Measured properties

[lab-measured] ZrTiO4 (Pbcn, ceramic, orthorhombic alpha-PbO2 type): unit cell = b = 5.417 Å
[lab-measured] Ba3Mn2O8 (R-3m, powder, trigonal R-3m, hexagonal setting): unit cell = c = 21.44 Å
[lab-measured] As (R-3m): unit cell = c = 10.547 Å
[lab-measured] C8H5BrN2S (P-1, 291 K): unit cell = 12.42 Å³ per atom
[lab-measured] Zn0.97Cu0.03Ga2O4 (Fd-3m): unit cell = a = 8.332 Å
[lab-measured] Y4NiMg (F-43m): unit cell = a = 13.676 Å
[lab-measured] KAsF6 (R-3m): unit cell = a = 7.352 Å, c = 7.235 Å, 14.11 Å³ per atom
[lab-measured] HgO (P3121): unit cell = a = 3.577 Å, c = 8.681 Å
[lab-measured] Gd0.49Sm0.51ScO3 (Pnma, orthorhombic perovskite, Pnma setting): unit cell = a = 5.754 Å, b = 7.949 Å, c = 5.507 Å
[lab-measured] NaVSi2O6 (C2/c, 296 K): unit cell = 10.67 Å³ per atom
[lab-measured] CrO2 (P42/mnm, rutile): unit cell = a = 4.421 Å, c = 2.916 Å
[lab-measured] DyNi2B2C (I4/mmm): unit cell = a = 3.542 Å, c = 10.501 Å
[lab-measured] NaLiCO3 (P1, 295 K): unit cell = 10.78 Å³ per atom
[lab-measured] LaNi2 (Fd-3m): unit cell = a = 7.353 Å, 16.56 Å³ per atom
[lab-measured] Nb0.8Ta0.2Se2 (P63/mmc): unit cell = a = 3.445 Å, c = 12.61 Å
[lab-measured] CeO (Fm-3m, powder): unit cell = a = 5.089 Å
[lab-measured] SmTe (Fm-3m): unit cell = a = 6.595 Å
[lab-measured] Ni3S2 (R32, powder): unit cell = a = 5.748 Å, c = 7.124 Å
[lab-measured] GdClO (P4/nmm, powder, 295 K): unit cell = a = 3.95 Å, c = 6.668 Å
[lab-measured] EuGa4 (I4/mmm): unit cell = a = 4.407 Å, c = 10.635 Å
[lab-measured] LiZnCoF6 (P42/mnm): unit cell = a = 4.624 Å, c = 9.166 Å
[lab-measured] Ba0.5Sr0.47Eu0.03Al2O4 (P63): unit cell = c = 8.606 Å
[lab-measured] MnH7C3NO6 (P63, 30 K): unit cell = a = 12.651 Å, c = 8.55 Å, 10.97 Å³ per atom
[lab-measured] AsH3CNOF9 (P-1): unit cell = 11.32 Å³ per atom
[lab-measured] CdSO4 (Pmn21): unit cell = a = 6.558 Å, b = 4.698 Å, c = 4.719 Å, 12.12 Å³ per atom
[lab-measured] Ho2O2S (P-3m1, powder): unit cell = a = 3.781 Å
[lab-measured] Co3NiNb2O9 (P-3c1, powder, trigonal Co4Nb2O9 type, 300 K): unit cell = a = 5.15 Å, c = 14.106 Å
[lab-measured] C10H9N2 (P-1, 296 K): unit cell = 9.88 Å³ per atom
[lab-measured] CeYbO3 (Pnma, powder): unit cell = a = 6.009 Å, b = 8.373 Å, c = 5.806 Å
[lab-measured] La3AlN (Pm-3m, powder): unit cell = a = 5.095 Å
[lab-measured] V2ZnO4 (Fd-3m): unit cell = a = 8.393 Å, 10.56 Å³ per atom
[lab-measured] LiNbZnO4 (P4122, 293 K): unit cell = a = 6.082 Å, c = 8.382 Å, 11.07 Å³ per atom